{"formula": "Ba(FeAs)2 (I4/mmm): Approximate initial fall in the antiferromagnetic (and tetragonal-to-orthorhombic) transition temperature of BaFe2As2 for each percent of Fe replaced by Co, from 134 K in the undoped crystal; a positive value is a decrease, and the transition is no longer seen above 5.8% Co", "source": "measured", "value [K per % of Fe replaced by Co]": 15}